For UB2, the energy gap is zero. UCu2Ge2 has no energy gap: it is a metal. The energy gap of UCoAl is 0 eV, as it is metallic. UPt has no energy gap: it is a metal. UCu2Sn has no energy gap: it is a metal. For UMn2, the energy gap is zero. What is the energy gap of URhGa? It has none, as it is a metal. What is the energy gap of USb2? It has none, as it is a metal. What is the energy gap of UGa5Ni? It has none, as it is a metal. UAs has an energy gap of 0 eV. It is a metal.